Cu2.06Zn1.02Ge0.57Si0.41Se4 ($E_g$ = 1.54 eV) is a semiconductor.

Ir4Lu5Si10 is a metal ($E_g$ = 0 eV).

Consider Si2Al4O4N4, which has a band gap of 5.0 eV.

Iron monosilicide (FeSi) is a narrow-gap material. Its band gap is 0.06 eV.

What is the band gap of K3Ta3Si2O13? It is 4.1 eV.

For Si4Al2O2N6, $E_g$ = 6.2 eV.

Take the band gap of Cu2SiS3 to be 2.56 eV.

Iron disilicide (FeSi2) has a 0.85 eV band gap.

What is the band gap of Pt2Si2Y? It has none, as it is a metal.

It takes 3.8 eV to lift an electron across the band gap of Cu6Si6O24H12.